Researchers measured K4BeP2 (R-3m) and found that its unit cell is a = 5.588 Å, c = 25.132 Å, 32.36 Å³ per atom.